For Cs2PbI2Cl2, $E_g$ = 3.04 eV.

What is the energy gap of CsPbBrCl2? It is around 2.88 eV.

BaPb0.75Bi0.25O3 is metallic, so its energy gap is 0 eV.

RbPbCO3F ($E_g$ = 4.1 eV) is a wide-gap material.